Values from experiment

As measured, Ti(Bi3O5)4 (I23, at 633 nm) is found to have a refractive index of 2.6.

KHCO3 (P21/c, at 589 nm, least principal value) was studied experimentally, and its refractive index equals 1.4.

As measured, CaSi2(BO4)2 (Pnma, at 589 nm, middle principal value) is found to have a refractive index of 1.6.

As measured, Al0.279Ga0.721N (P63mc, at 632.8 nm, along c) is found to have a refractive index of 2.3.

As measured, CaCO3 (R-3c, at 1946 nm, in the basal plane, 293 K) is found to have a refractive index of 1.6.

As measured, Mn0.978Fe0.016Mg0.006CO3 (R-3c, at 656 nm, along c) is found to have a refractive index of 1.6.

As measured, CaWO4 (I41/a, at 600 nm, along c) is found to have a refractive index of 1.9.

Hg2Cl2 (I4/mmm, at 589 nm, along c) was studied experimentally, and its refractive index equals 2.7.

As measured, MnTiO3 (R-3, at 589 nm, in the basal plane) is found to have a refractive index of 2.5.

As measured, Li2CO3 (C2/c, powder, at 589 nm, greatest principal value) is found to have a refractive index of 1.6.

As measured, ZnGeP2 (I-42d, at 2000 nm, in the basal plane) is found to have a refractive index of 3.1.

As measured, CdSO5H2 (P21/c, powder, at 589 nm, least principal value) is found to have a refractive index of 1.6.

SiC (P63mc, 6-layer polytype, along c, 300 K) was studied experimentally, and its refractive index equals 2.6.

As measured, AgGaSe2 (I-42d, at 1045 nm, in the basal plane) is found to have a refractive index of 2.7.

AlPO4 (P3121, powder, at 589 nm, in the basal plane) was studied experimentally, and its refractive index equals 1.5.

TiPbO3 (P4mm, film, at 800 nm) was studied experimentally, and its refractive index equals 2.6.

Na2MgAlF7 (Imma, at 589 nm, greatest principal value) was studied experimentally, and its refractive index equals 1.4.

As measured, Ca0.31Sr0.38Ba0.31F2 (Fm-3m, at 633 nm) is found to have a refractive index of 1.5.

As measured, Al1.18Ga0.82O3 (R-3c, in the basal plane) is found to have a refractive index of 1.8.

As measured, CaCO3 (R-3c, at 590 nm, along c) is found to have a refractive index of 1.5.

As measured, MgScAlO4 (R-3m, at 1690 nm, along c) is found to have a refractive index of 1.7.

As measured, Na2SeO4 (Fddd, powder, at 589 nm, least principal value) is found to have a refractive index of 1.5.

As measured, SrMoO4 (I41/a, at 1800 nm, along c) is found to have a refractive index of 1.9.

K2CaC2O6 (R-3m, at 589 nm, along c) was studied experimentally, and its refractive index equals 1.5.